The bandgap is 0 eV for LaIrAs, 0.62 eV for distrontium iridium tetroxide (Sr2IrO4), 0 eV for GeIrTi, 0 eV for iridium ditelluride (IrTe2), 0.9 eV for iridium(IV) sulfide (IrS2), 0 eV for LaIrSi, 0 eV for ErIr4B4, 0 eV for Nb0.6Ir0.4, 0 eV for B2Ir3Th and 1.9 eV for ZrIrSb.